Task: give the experimental result for CeIn3 (Pm-3m, cubic AuCu3 type).
Answer: magnetic order antiferromagnetic

Task: give the experimental result for Tb2Pd2Pb (P4/mbm).
Answer: magnetic order antiferromagnetic

Task: give the experimental result for CsNiBr3 (P63/mmc).
Answer: magnetic order antiferromagnetic

Task: give the experimental result for Nb6Ni16Si7 (Fm-3m, down to 5 K, from the magnetic susceptibility, on a polycrystal).
Answer: magnetic order none

Task: give the experimental result for C2PtU2 (I4/mmm, down to 0.38 K, from heat capacity, susceptibility and resistivity, on a polycrystal).
Answer: magnetic order none

Task: give the experimental result for CuBr2 (C2/m, in a helix that runs along the 3.47 Å axis, at 1.8 K, by neutron diffraction, on a powder).
Answer: magnetic order antiferromagnetic

Task: give the experimental result for Cs2CuCl4 (Pnma, orthorhombic).
Answer: magnetic order antiferromagnetic

Task: give the experimental result for U (Cmcm).
Answer: magnetic order none

Task: give the experimental result for Cu2MnGeS4 (Pmn21, of the Mn moments, at low temperature, for Mn).
Answer: magnetic order antiferromagnetic

Task: give the experimental result for Ce2PdIn8 (P4/mmm, down to 0.35 K, by heat capacity and resistivity, on a polycrystal).
Answer: magnetic order none

Q: What magnetic order has been measured for CoTeMoO6 (P21212, doubling the 8.8 Å axis, at 5 K, by neutron diffraction, on a single crystal)?
A: antiferromagnetic.

Q: What magnetic order has been measured for GePrSc (I4/mmm, by neutron diffraction, at low temperature)?
A: ferrimagnetic.

Task: give the experimental result for MnN (I4/mmm, powder, theta-MnN, tetragonally distorted NaCl type).
Answer: magnetic order antiferromagnetic

Task: give the experimental result for TbScSb (P4/nmm, a cycloidal spiral with k = (δ, δ, 1/2), by neutron diffraction, at low temperature).
Answer: magnetic order antiferromagnetic

Q: What magnetic order has been measured for YFe4Cu3O12 (Im-3)?
A: ferrimagnetic.

Q: What magnetic order has been measured for YbAlB4 (Cmmm)?
A: none.

Q: What magnetic order has been measured for UGa5Co (P4/mmm)?
A: none.

Q: What magnetic order has been measured for Bi2NiMnO6 (C2, ceramic, monoclinic rock-salt ordered double perovskite)?
A: ferromagnetic.

Task: give the experimental result for CaCo4Cu3O12 (Im-3, a paramagnetic metal).
Answer: magnetic order none

Task: give the experimental result for CoRh2S4 (Fd-3m, of the Co moments, for Co).
Answer: magnetic order antiferromagnetic

Task: give the experimental result for InMgTm (P-62m, by magnetic susceptibility, at low temperature).
Answer: magnetic order antiferromagnetic

Task: give the experimental result for AlEr (Pbcm, at 4.2 K, by magnetisation measurements, on a levitation-melted sample).
Answer: magnetic order antiferromagnetic

Task: give the experimental result for ErInPd (P-62m, by neutron diffraction, at low temperature).
Answer: magnetic order ferromagnetic

Q: What magnetic order has been measured for Sr2Cu(ClO)2 (I4/mmm, with collinear moments, down to 10 K)?
A: antiferromagnetic.

Q: What magnetic order has been measured for CeCo9Si4 (I4/mcm, by magnetisation and heat capacity)?
A: none.

Q: What magnetic order has been measured for C2RhU2 (I4/mmm, by specific heat and susceptibility, on a polycrystal, at low temperature)?
A: antiferromagnetic.

Q: What magnetic order has been measured for CuMnO2 (P-1, powder, triclinic, magnetically ordered)?
A: antiferromagnetic.

Q: What magnetic order has been measured for Cs3Fe2Cl9 (P63/mmc, powder, hexagonal, 1.6 K)?
A: antiferromagnetic.

Q: What magnetic order has been measured for Ba2ZnReO6 (Fm-3m, with canted moments, at low temperature)?
A: ferromagnetic.

Task: give the experimental result for GaFe3 (Fm-3m).
Answer: magnetic order ferromagnetic

Q: What magnetic order has been measured for BiMn7O12 (Cm, powder, monoclinic quadruple perovskite, 1.5 K)?
A: antiferromagnetic.

Task: give the experimental result for Ho6Mn23 (Fm-3m, from the saturation moment).
Answer: magnetic order ferrimagnetic